Band gap
- Cu0.7Zn0.3: 0 eV
- zinc metastannate: 3.5 eV
- zinc monoantimonide: 0.56 eV
- Cu1.95Zn1.1Sn0.96Se4: 1.01 eV
- MgZn5: 0 eV
- ZnDy2S4: 3.1 eV